The accepted value for the bandgap of NaInS0.5Se1.5 is about 2.48 eV.

Another example is Ga₄SnS₇, with a bandgap of around 3.1 eV.

SnS0.1Se0.9 is a semiconductor. Its bandgap is approximately 0.86 eV.

With a bandgap of approximately 3.93 eV, Na₂Ga₂SiS₆ is a wide-gap material.

Consider KThCuS₃, which has a bandgap of 2.95 eV.

The conduction band of SiSn₂S₄ lies 2.0 eV above its valence band.

Manganese thiogallate is a wide-gap material with a bandgap of around 3.47 eV.

It takes 1.8 eV to lift an electron across the bandgap of Na₂CuSbS₃.

MnTa₄S₈ is a metal ($E_g$ = 0 eV).

With a bandgap of 3.6 eV, Li₄CdGe₂S₇ is a wide-gap material.